CsPbBr1.8Cl1.2 exhibits a band gap of 2.53 eV.

The accepted value for the band gap of Cs2WO1.3Cl4.7 is approximately 1.35 eV.

The conduction band of Cs2Sb2Sn3S10 lies about 2.34 eV above its valence band.

CsSnBr2Cl's band gap is around 2.1 eV.

CsEuCl3 possesses a band gap of 2.91 eV.

The band gap in Cs4GeP4S12 amounts to around 3.1 eV.

Cs2SnCl4.25Br1.75 has a band gap of around 3.77 eV.

Consider CsSnBr2.01Cl0.99, which has a band gap of about 2.1 eV.

CsNi2Se2 is a metallic conductor, and has no band gap.

Cs2Cd3Te4 (Eg = 2.45 eV) is a semiconductor.